Experimental results

composition, source, unit cell
"KMnF3 (Pm-3m, 190 K)", measured, "a = 4.185 Å, 14.66 Å³ per atom"
CaPt5 (P6/mmm), measured, "a = 5.322 Å, c = 4.368 Å"
"Cs2NaGdBr6 (Fm-3m, powder)", measured, a = 11.348 Å
K3FeO4 (Pnma), measured, "a = 7.702 Å, b = 9.092 Å, c = 7.837 Å, 17.15 Å³ per atom"
YbCuGe (P63mc), measured, "a = 4.214 Å, c = 7.039 Å, 18.04 Å³ per atom"
CaSiNi2 (P63/mmc), measured, "a = 4.004 Å, c = 9.886 Å, 17.16 Å³ per atom"
"H16C6BrN (P21/c, 173 K)", measured, 9.20 Å³ per atom
"BH8C5NO (C2/c, 173 K)", measured, 9.24 Å³ per atom
"C5HIOS (P21/c, 100 K)", measured, 19.90 Å³ per atom
Pd3Sn0.95In0.05 (Pm-3m), measured, a = 3.971 Å
"CsPr2CuS4 (Cmcm, 293 K)", measured, a = 4.128 Å
RbTiI3 (P63cm), measured, "a = 14.024 Å, c = 6.796 Å, 38.58 Å³ per atom"
"KCaBe2B2O6F (P-31c, 293 K)", measured, "a = 4.705 Å, c = 14.554 Å, 10.73 Å³ per atom"
"YMnO3 (Pnma, 50 K)", measured, c = 5.245 Å
"KScTe2O6 (P63mc, 293 K)", measured, "a = 5.799 Å, c = 11.542 Å"
OsB2 (Pmmn), measured, "a = 4.684 Å, b = 2.871 Å, c = 4.075 Å"
"CrO2F2 (P21/c, 153 K)", measured, 12.49 Å³ per atom
"Cs4PbI6 (R-3c, powder, trigonal zero-dimensional halide, hexagonal setting, 298 K)", measured, "a = 14.568 Å, c = 18.311 Å"
"TiSe2 (P-3m1, 1T)", measured, c = 6.004 Å
"BaFe1.952Co0.048As2 (I4/mmm, doped, tetragonal, room-temperature phase, 300 K)", measured, "a = 3.96 Å, c = 13.004 Å"
"Cs2Ba3P4O14 (P212121, 296 K)", measured, "a = 9.017 Å, b = 9.606 Å, c = 18.689 Å, 17.60 Å³ per atom"
Fe2B (I4/mcm), measured, c = 4.25 Å
"K2Mo15S19 (R-3c, 293 K)", measured, "a = 9.386 Å, c = 56.261 Å, 19.87 Å³ per atom"
"YMn4Al8 (I4/mmm, powder, tetragonal I4/mmm)", measured, "a = 8.86 Å, c = 5.12 Å"